V6C5 is metallic, so its band gap is 0 eV. Ti2InC is a metal, with no band gap. How wide is the band gap in C22H14 (P-1)? It's about 1.78 eV. Cr23C6 is a metal, with no band gap. BaC6 is metallic, so its band gap is 0 eV. For CuH3C4IN, the band gap is about 2.28 eV.